KTaO3 (perovskite)
Band gap: 3.57 eV

KHfCuSe3
Band gap: 1.3 eV

K2Zn3S4
Band gap: 3.7 eV

K4GeP4S12
Band gap: 3.0 eV